| Material | $E_g$ (eV) |
|---|---|
| iron vanadate (FeVO4) | 2.1 |
| Hg2Nb2O7 | 1.8 |
| Co(SbO3)2 | 1.82 |
| BT2 (BaTi2O5) | 3.4 |
| holmium orthoferrite (HoFeO3) | 2.07 |
| niobium(IV) oxide | 0.88 |
| Gd2SeO2 | 3.6 |
| monocalcium ferrite | 1.9 |
| chromium tantalate | 2.82 |
| lanthanum titanium trioxide (LaTiO3) | 0.2 |